Ti2CS (P63/mmc, powder) | measured | bulk modulus 191 GPa
La3Ni2O7 (Cmcm, bilayer Ruddlesden-Popper (2222)) | measured | bulk modulus 143.6 GPa